Bandgap
- GeS0.63Se0.37: 1.42 eV
- Cr₂S₃: 0.9 eV